Molybdenum diboride is a metal ($E_g$ = 0 eV).

Mo₇Ir₃ is a metal, with no energy gap.

Molybdenum monophosphide is a metal, with no energy gap.

The energy gap of TbMo₆Se₈ is 0 eV, as it is metallic.

MoRh₂ is a metal, with no energy gap.

$E_g$(LiLu(MoO₄)₂) = 3.58 eV.

Molybdenum(IV) selenide is known to have an energy gap of approximately 1.1 eV.

Take the energy gap of molybdic oxide to be 3.0 eV.

The energy gap of molybdenum (Mo) is 0 eV, as it is metallic.

AgLu(MoO₄)₂ is a wide-gap material. Its energy gap is 3.08 eV.